Bandgap
- TlFeSe₂: 0.68 eV
- Tl₃AsS₄: 1.8 eV
- AuTl₂: 0 eV
- TmV₂BiO₈: 2.61 eV
- TmVO₄: 3.7 eV
- TmTe: 0.3 eV